Experiment gives SrDy2Al2O7 (I4/mmm, polycrystal, 96.2% dense) a mean speed of sound of 4.547 km/s.